Manganese monoselenide is a semiconductor with a band gap of 2.5 eV.

La2SnSe5 is a semiconductor. Its band gap is approximately 1.65 eV.

Ag2BaGeSe4 is characterized by a band gap of 1.57 eV.

Ga4SnSe7 is characterized by a band gap of around 2.55 eV.

AgGaSnSe4 is a semiconductor with a band gap of approximately 1.7 eV.

How wide is the band gap in Na0.2K0.8AsSe2? It's 2.07 eV.

Bi2Te2Se has a band gap of about 0.3 eV.

What is the band gap of Tl2Ge2Se5? It is about 2.0 eV.

Take the band gap of GeS0.15Se0.85 to be 1.21 eV.

The band gap in magnesium selenide amounts to 4.05 eV.